With a forbidden gap of about 1.2 eV, InCuSeS is a semiconductor.

The forbidden gap of Zn5In2S8 is 2.84 eV.

SnS0.83Se1.17 is a semiconductor with a forbidden gap of 1.53 eV.

$E_g$(AgAsS2) = 2.08 eV.